Table 2. Band-gap energy of some solids
Material	Eg (eV)
SrCaTa₂(NO₂)₂	2.35
Sr₃Al₂O₆	6.3
Sr₂CaMoO₆	2.7
SrB₆	1.0